Hafnium(IV) oxide is known to have a bandgap of 5.8 eV. Eg(NdHfO2N) = 3.4 eV. The bandgap in BaHf0.54Zr0.46S3 amounts to 1.94 eV. Consider KHfCuS3, which has a bandgap of around 1.7 eV. HfZr2 is a metallic conductor, and has no bandgap. HfS1.66Se0.34 is characterized by a bandgap of 1.73 eV.